TlSbP2S6 is characterized by an energy gap of 2.34 eV.

Bi6Tl3 has an energy gap of 0 eV. It is a metal.

Cs2Tl2Cl6 is a semiconductor with an energy gap of about 2.5 eV.

Going from Tl4GeSe4 to CsTl0.9Cl3, the energy gap rises from 1.6 eV to 2.5 eV.

Another example is TlHgCl3, with an energy gap of around 2.74 eV.